With a band gap of about 2.07 eV, RbSnAsS5 is a semiconductor.

K3AgSn3Se8 exhibits a band gap of 1.8 eV.